Tantalum diboride (TaB2) is a metal, with no band gap. What is the band gap of Nb2B5? It has none, as it is a metal. Another example is NaB3P2S10, with a band gap of 3.42 eV. Dicobalt boride (Co2B) is a metallic conductor, and has no band gap. LuCo3B2 is a metal, with no band gap. BTa2 has a band gap of 0 eV. It is a metal. Re7B3 is a metal (E_g = 0 eV). V3B2 has a band gap of 0 eV. It is a metal. B2Ir3Th is a metallic conductor, and has no band gap. What is the band gap of LaPtBN? It has none, as it is a metal.